Some typical values of the band gap are 3.2 eV for PrCrO₃, 0.9 eV for CuSnCrS₄, 0 eV for Cr₃Os and 0.9 eV for CrSbS₃.